Laboratory data

composition	value (lab-measured) [1e-8 Ohm m]
Li (Im-3m, 293 K): Resistivity of bcc Li at 293 K under a nominal 4.90 GPa of quasi-hydrostatic pressure (solid AgCl medium), up from 9.326e-8 Ohm m at zero pressure	11.66